Reported measurements

[experimental] CeSiIr2 (I41/amd, 293 K): unit cell = a = 4.07 Å, c = 35.408 Å, 18.33 Å³ per atom
[experimental] LiCa4(BN2)3 (Im-3m): unit cell = a = 7.115 Å